Ag₆PS₅Br is a semiconductor whose bandgap is about 1.95 eV. The conduction band of barium sulphide lies 3.8 eV above its valence band. What is the bandgap of SnMo₆S₈? It has none, as it is a metal. How wide is the bandgap in nickel disulfide? It's about 0.27 eV. What is the bandgap of NaBa₄Ge₃S₁₀Cl? It is about 3.49 eV. Hg₃S₂I₂ is a semiconductor. Its bandgap is approximately 2.25 eV. K₂TiCu₂S₄ is a semiconductor. Its bandgap is approximately 2.04 eV. How wide is the bandgap in SrZnSnS₄? It's approximately 2.83 eV. The accepted value for the bandgap of Zn₄In₂S₇ is 2.79 eV. OsAsS is a semiconductor with a bandgap of 1.3 eV.